Take the band gap of Fe₂Mo₃O₈ to be about 1.0 eV.

MoRe has no band gap: it is a metal.

Mo is a metallic conductor, and has no band gap.

Gd₂MoO₆ is a wide-gap material with a band gap of 3.28 eV.

Na₂MoO₄ is a wide-gap material. Its band gap is 4.57 eV.

The band gap of Mo₂N is 0 eV, as it is metallic.

For Ni₂Mo₃O₈, the band gap is around 1.7 eV.

MnZnTe₂ is a semiconductor whose band gap is 2.0 eV.

With a band gap of about 2.03 eV, Li₂MnSnSe₄ is a semiconductor.

MnB₂ has no band gap: it is a metal.